Gap
- CsInSn₂S₆: 2.47 eV
- PbSnS₂: 1.05 eV
- copper tantalum sulfide: 2.75 eV
- Sn2SbS1.8Se0.2I3: 1.6 eV
- CsLaGeS₄: 3.6 eV
- iron monosulfide: 0.1 eV
- Cu₂PbSiS₄: 1.69 eV
- diyttrium dioxide sulfide (Y₂O₂S): 4.7 eV
- Rb₂AgPS₄: 2.6 eV
- silver thiophosphate (Ag₃PS₄): 2.43 eV